- MnInNi2 (Fm-3m, film, 39 nm): Reduction of the saturation magnetization of a 39 nm granular polycrystalline L21 Ni2MnIn film relative to bulk Ni2MnIn (positive means the film is lower; approximate; no film orientation stated): value (experimental) 15 % below bulk